The accepted value for the band gap of YbMnO₃ is 1.35 eV. What is the band gap of Ni₂Mo₃O₈? It is around 1.7 eV. Ba₂ZrTiO₆ is a wide-gap material whose band gap is around 3.3 eV. Eg(MoO₃) = 3.0 eV. Consider YMn₂O₅, which has a band gap of 1.21 eV. The band gap of ZnBi₂O₆ is 1.8 eV.